The valence and conduction bands of LaOBiS₂ are separated by about 1.0 eV. Lu0.5Yb0.5VO4 has a wider bandgap (3.66 eV) than Li₂RuO₃ (0.11 eV). BaLa₄Ti₄O₁₅ possesses a bandgap of approximately 3.85 eV. ThO₂ has a bandgap of about 5.75 eV. Ca₆SiGeO₂ is a semiconductor whose bandgap is 0.84 eV.